RhTh is a metal, with no band gap.

Rhodium ditelluride has no band gap: it is a metal.

Rhodium diphosphide (RhP2) is known to have a band gap of approximately 1.0 eV.

Ca3B6Rh8 is a metallic conductor, and has no band gap.

With a band gap of 1.4 eV, Rh2O3 (I) is a semiconductor.

How wide is the band gap in rhodium diarsenide (RhAs2)? It's 1.15 eV.

The band gap of NbPRh is 0 eV, as it is metallic.

$E_g$(NaRhO2) = 1.8 eV.

LiRh is a metal ($E_g$ = 0 eV).

LaRh3 is a metallic conductor, and has no band gap.